La3Ru8B6
Band gap: 0 eV

YRuO3
Band gap: 0.07 eV

RuSb
Band gap: 0 eV

URu4B4
Band gap: 0 eV